Values from experiment

Ag3SbS3 (R3c, at 671 nm, along c) was studied experimentally, and its refractive index equals 2.881.